CuGaS0.5Se1.5 has a bandgap of 1.87 eV.

Take the bandgap of CuInTe₂ to be 0.95 eV.